Values from experiment

[measured] BaZrF6 (Cmme, 293 K): unit cell = a = 7.681 Å, b = 11.357 Å, c = 5.511 Å, 15.02 Å³ per atom
[measured] Gd3NiSi2 (Pnma): unit cell = b = 4.149 Å
[measured] Zr0.9048Sc0.0952O1.9524 (P42/nmc, nanostructure): unit cell = c = 5.138 Å
[measured] RbNdO2 (R-3m): unit cell = a = 3.638 Å, c = 19.58 Å, 18.70 Å³ per atom
[measured] BaPrSn2S6 (Pmc21, 293 K): unit cell = a = 4.048 Å, b = 19.891 Å, c = 11.93 Å, 24.01 Å³ per atom
[measured] Y2MoSe3O12 (P-1, 298 K): unit cell = 13.04 Å³ per atom
[measured] LaTe3 (Cmcm): unit cell = a = 4.404 Å, c = 4.421 Å
[measured] Ba2SrMnNb2O9 (P-3m1, powder, 295 K): unit cell = a = 5.773 Å, c = 7.072 Å
[measured] NaScSi2O6 (C2/c): unit cell = 11.38 Å³ per atom
[measured] CuPC2O9 (Pbca): unit cell = a = 8.64 Å, b = 9.898 Å, c = 19.073 Å, 15.68 Å³ per atom
[measured] Nd3Si2S8Br (C2/c): unit cell = a = 15.614 Å, b = 7.66 Å, c = 10.853 Å
[measured] NaClO3 (P21/c): unit cell = 14.67 Å³ per atom
[measured] C10H10Cl4I2N2O2U (C2/m, 293 K): unit cell = 15.22 Å³ per atom
[measured] Al1.99Fe0.01SiO5 (P-1): unit cell = a = 7.115 Å, b = 7.841 Å, c = 5.573 Å
[measured] NdB6 (Pm-3m): unit cell = a = 4.128 Å, 10.05 Å³ per atom
[measured] Pr7Ni4.96Ge3.04In6 (P6/m): unit cell = a = 11.355 Å, c = 4.183 Å
[measured] Fe3P2(H2O3)4 (P21/c, 298 K): unit cell = b = 4.646 Å
[measured] Ho4NiB14 (P4/mnc, 300 K): unit cell = a = 7.21 Å, c = 7.459 Å, 10.20 Å³ per atom
[measured] CsSb2PO8 (C2/m): unit cell = 15.97 Å³ per atom
[measured] Bi3SbO7 (P-1, powder, 295 K): unit cell = a = 6.604 Å, b = 7.015 Å, c = 7.605 Å
[measured] Yb2InGe2 (P4/mbm, 120 K): unit cell = a = 7.199 Å, c = 4.303 Å, 22.30 Å³ per atom
[measured] Ba2Sr3Ta4O15 (P-3m1): unit cell = a = 5.71 Å, c = 11.719 Å
[measured] ZrMn6Ge4.8Ga1.2 (P6/mmm, 10 K): unit cell = a = 5.143 Å, c = 8.161 Å
[measured] LiCdCoF6 (P-31c, powder): unit cell = c = 9.518 Å